Measurements on ZrB12 (Fm-3m, cubic dodecaboride (UB12 type), calorimetric, 0 K) yield a Debye temperature of 970 K.

Measurements on BaCo2P2 (I4/mmm, ceramic, ThCr2Si2-type tetragonal, calorimetric) yield a Debye temperature of 359 K.

Measurements on HfRe2 (P63/mmc, calorimetric) yield a Debye temperature of 293.8 K.

Measurements on Nb3Ge (Pm-3n, calorimetric) yield a Debye temperature of 302 K.

Measurements on Cr2HgS4 (Fd-3m, calorimetric) yield a Debye temperature of 240 K.

By experiment, one obtains for Si (Ia-3, polycrystal, calorimetric) a Debye temperature of 517 K.

Measurements on CuCl (F-43m, elastic) yield a Debye temperature of 180.4 K.

By experiment, one obtains for Sr2CuO3 (Immm, calorimetric) a Debye temperature of 424 K.